E_g(CrO3) = 2.0 eV. LiVO3 is a wide-gap material. Its bandgap is 3.1 eV. Another example is CsIO2F2, with a bandgap of approximately 4.5 eV. Zr4Rh2O has no bandgap: it is a metal. What is the bandgap of Zn2InGaO5? It is 3.23 eV. Cs2HgSe2(H2O)2 is characterized by a bandgap of 2.4 eV. E_g(YbVO4) = 3.79 eV. It takes 3.2 eV to lift an electron across the bandgap of SrTiO3. SrGe2O3S2 is a wide-gap material. Its bandgap is about 3.73 eV. In2O3(ZnO)3 is a semiconductor. Its bandgap is around 2.6 eV.